[measured] Mn3Sn (P63/mmc, polycrystal): Curie temperature (ferromagnetic to paramagnetic) of Mn2FeSn, with one third of the Mn replaced by Fe: value = 305 K
[measured] CoB (Pnma): Ferromagnetic Curie temperature of MnB, the end member with all the Co of CoB replaced by Mn: value = 567 K
[measured] MnSi (P213): Helimagnetic ordering temperature of MnSi grown from a Mn(1+x)Si feed with nominal x = 0.00, slightly Si-rich through Mn evaporation, where Si-on-Mn antisites (inferred) and Mn vacancies (about 1e-3, by positrons) dominate; the near-stoichiometric x = 0.01 crystal orders at 28.9 K: value = 29 K
[measured] ScFe2 (P63/mmc, polycrystal): Curie temperature of C14 ScFe2 at ambient pressure, below which it is ferromagnetic (Fe spins parallel, easy axis c): value = 530 K
[measured] MnAlCo2 (Fm-3m): Ferromagnetic Curie temperature of Co2MnAl with Mn and Al ordered on alternate sites (L21 order, as opposed to Mn-Al disordered B2); the temperature itself, not a shift: value = 726 K
[measured] Ba(AsRu)2 (I4/mmm): Antiferromagnetic ordering temperature of BaFe1.55Ru0.45As2, with 77.5% of the Ru replaced by Fe (137 K in BaFe2As2): value = 75 K
[measured] CrAgSe2 (R3m): Curie-Weiss temperature from the paramagnetic susceptibility above 150 K (positive means that the summed Cr-Cr exchange is ferromagnetic, although the ground state is antiferromagnetic): value = 75 K
[measured] TbAl2 (Fd-3m, polycrystal): Temperature of the peak in magnetic entropy change (field changes up to 2 T; not a zero-field freezing temperature), which the authors associate with the spin-glass to paramagnet transition, in Tb0.20Y0.80Al2 (80% of the Tb replaced by Y); it falls as Y is added: value = 12 K